BiFeWO6 is a semiconductor whose band gap is about 2.35 eV. NaFe(WO4)2 has a 2.3 eV band gap. W2C is a metal, with no band gap. Sr2CaWO6 has a band gap of around 3.6 eV. KGd(WO4)2 is a wide-gap material. Its band gap is about 4.3 eV. WSe2 is a semiconductor whose band gap is around 1.2 eV. For Rb0.25WO3, the band gap is zero. RbWTaO6 is known to have a band gap of around 3.8 eV. Eg(CsMg0.25W1.75O6) = 3.5 eV. It takes about 0.65 eV to lift an electron across the band gap of VO2.